Gap
- Ba3FeS4Cl: 1.65 eV
- Ba3In2Cu2S2O5: 1.77 eV
- CuGaS2: 2.43 eV
- TlS2: 1.4 eV
- InTlSnS4: 1.8 eV
- CsCuZrS3: 1.42 eV